CdSiO3 possesses a bandgap of about 5.1 eV.

CaAuIn2 is a metal (E_g = 0 eV).